With a bandgap of approximately 2.34 eV, Cs2Sb2Sn3S10 is a semiconductor. What is the bandgap of CsPbBr0.3Cl2.7? It is 2.86 eV. The bandgap is 5.76 eV in CsGeB3O7, against 1.64 eV in Cs2AgSbBr6. $E_g$(Cs2NaBiCl6) = 3.42 eV. Cs2Sn2Br3I3 possesses a bandgap of 1.56 eV.